{"formula": "C (P63/mmc)", "source": "measured", "elastic constant C33 [GPa]": 36}
{"formula": "Ca3TaGa3(SiO7)2 (P321)", "source": "measured", "elastic constant C33 [GPa]": 225}